The band gap of HgMg is 0 eV, as it is metallic.

Cd3Mg is metallic, so its band gap is 0 eV.

For magnesium ditantalate (MgTa2O6), the band gap is approximately 4.28 eV.

$E_g$(Mg(ScSe2)2) = 2.3 eV.

Magnesium nickel hydride (Mg2NiH4) has a wider band gap (1.68 eV) than dimagnesium germanide (0.54 eV).

It takes about 2.53 eV to lift an electron across the band gap of Na4MgGe2Se6.

For HgMg3, the band gap is zero.

With a band gap of 0.82 eV, magnesium antimonide (Mg3Sb2) is a semiconductor.

Zn0.95Mg0.05O has a band gap of approximately 3.26 eV.